Table 2. Bandgap of some solids
Material	Eg (eV)
CuBiS2	1.65
Cs3Bi1.2Sb0.8Br9	2.47